Values from experiment

B6O (R-3m, polycrystal) was studied experimentally, and its shear modulus equals 206 GPa.
As measured, BAs (F-43m, zinc blende) is found to have a shear modulus of 128 GPa.
As measured, Mn0.98Mg0.01Ca0.01CO3 (R-3c) is found to have a shear modulus of 50 GPa.
C (Fd-3m, 0 K) was studied experimentally, and its shear modulus equals 535 GPa.